Table 4. Band gap of some solids
Material	E_g (eV)
Ca2V2O7	2.67
CaF2	12.0
CaSnN2	2.3
CaMo6S8	0
Ca3Cu2O4Cl2	1.4
K2Cd3Te4	2.26